Potassium silicofluoride (K₂SiF₆) has a 9.6 eV band gap.

The accepted value for the band gap of zinc silicon arsenide is about 1.7 eV.

The band gap in Al₄SiC₄ amounts to about 2.5 eV.

Tl₂SiS₃ is known to have a band gap of 2.6 eV.